Table 3. Band gap of some solids
Material	$E_g$ (eV)
CsNbWO6	3.5
PbFe0.5Nb0.5O3	2.67
HfNb	0
Nb3Sn2	0